| Crystal | Energy gap (eV) |
|---|---|
| Nb₂AsC | 0 |
| Nb₈Cu₂O₂₁ | 1.65 |
| NbN0.8 | 0 |
| Nb₃Te | 0 |